Values from experiment

formula	value (measured) [J/(mol K)]
NiS2 (Pa-3, polycrystal, 38.2 K): Entropy gained on warming through the first-order metal-to-insulator transition at 38.2 K (insulator minus metal) in NiS1.48Se0.52 (26% of S replaced by Se)	1